The band gap of CH4N2O is 6.18 eV.

For C3H7NO2S, $E_g$ = 4.68 eV.

With a band gap of 3.98 eV, Ga1.4In0.6O3 is a wide-gap material.

The conduction band of CoTeO4 lies 2.42 eV above its valence band.